It takes 2.29 eV to lift an electron across the gap of Cu0.635Ga0.62Ge0.375S2. Cs₂Ga₂S₅ exhibits a gap of 2.91 eV.